UCo2 has no bandgap: it is a metal.

CoU6 is a metallic conductor, and has no bandgap.

What is the bandgap of CoTa3S6? It has none, as it is a metal.

For cobalt monoarsenide, the bandgap is zero.

CoLu3 is a metal ($E_g$ = 0 eV).

The bandgap of BaCo2Al9 is 0 eV, as it is metallic.